Experimental results

- ScNiSb (F-43m): unit cell (measured) a = 6.07 Å
- CaMn6.7Co0.3O12 (Im-3, 295 K): unit cell (measured) a = 7.364 Å
- Sm2.7Gd0.3S4 (I-43d, 295 K): unit cell (measured) a = 8.532 Å
- AgSbTe2 (P4/mmm, 293 K): unit cell (measured) a = 4.29 Å, c = 6.067 Å, 27.91 Å³ per atom